Hg₃S₂Cl₂ is characterized by a band gap of 2.56 eV.

Tl₂Hg₃Se₄ possesses a band gap of 1.57 eV.

Mercury(II) chloride (HgCl₂) is known to have a band gap of 4.4 eV.

What is the band gap of Cd0.2595Hg0.7405Te? It is 0.16 eV.

With a band gap of approximately 2.42 eV, SrHgGeSe₄ is a semiconductor.

For Hg₂GeTe₄, $E_g$ = 0.4 eV.